Y₃Os₈B₆
Band gap: 0 eV

Y
Band gap: 0 eV

Y₂I₂C₂
Band gap: 0 eV

Y₃Si₅N₉O
Band gap: 4.0 eV